Band gap
- BaHf0.057Zr0.943S3: 1.87 eV
- PdPS: 1.4 eV
- CdSnSCl₂: 2.87 eV
- Ag₂ZnSiS₄: 3.28 eV